Tl₂GeTe₅
Forbidden gap: 0.17 eV

Cu₂CdGeSe₄
Forbidden gap: 1.2 eV

LuGe₂
Forbidden gap: 0 eV

AgInGeSe₄
Forbidden gap: 1.58 eV

MoGe₂
Forbidden gap: 0 eV

SrHgGeSe₄
Forbidden gap: 2.42 eV

Ag₂GeS₃
Forbidden gap: 1.98 eV

Cu2CdGeS3.2Se0.8
Forbidden gap: 1.88 eV

Si0.096Ge0.882Sn0.022
Forbidden gap: 0.74 eV

GeSe₂
Forbidden gap: 2.5 eV